compound	unit cell (measured)
BiCuSeO (P4/nmm, powder, tetragonal layered, LaFeAsO-type, 298 K)	a = 3.928 Å, c = 8.931 Å
KAl(SO4)2 (P-3, powder, 298 K)	a = 4.721 Å, c = 7.984 Å
InHg (R-3m)	c = 13.072 Å
URhIn5 (P4/mmm, tetragonal HoCoGa5-type, 292 K)	a = 4.62 Å
YbB12 (Fm-3m, 130 K)	a = 7.458 Å, 7.98 Å³ per atom
Gd1.86Ca0.14Ti2O6.93 (Fd-3m, 295 K)	a = 10.193 Å
KErP4O12 (C2221)	a = 10.325 Å, b = 11.75 Å, c = 17.31 Å, 14.58 Å³ per atom
HfO2 (P21/c)	a = 5.117 Å, b = 5.175 Å, c = 5.291 Å
NdTaO4 (I41/a)	a = 5.362 Å, c = 11.525 Å, 13.81 Å³ per atom
C5H16PO5N (P-1, 193 K)	8.46 Å³ per atom
Ho6Ga21Co7 (P4/mbm)	a = 16.687 Å, c = 4.134 Å, 16.93 Å³ per atom
Ba3NaIr2O9 (P63/mmc, powder, 6H hexagonal perovskite, 300 K)	a = 5.863 Å, c = 14.619 Å